Ca6Sb0.94Bi1.06N2 possesses a band gap of 1.1 eV. The conduction band of CuPb13Sb7S24 lies 1.44 eV above its valence band. Eg(TiIrSb) = 2.4 eV. What is the band gap of Ce4Sb3? It has none, as it is a metal. The band gap of BaGa2Sb2 is 0.35 eV. Li3Sb (hexagonal) has a band gap of 1.0 eV.